| Crystal | Bandgap (eV) |
|---|---|
| CsCdCeSe3 | 2.4 |
| Y4Ti(SeO)4 | 0.32 |
| NdMo6Se8 | 0 |
| SnS1.2Se0.8 | 1.71 |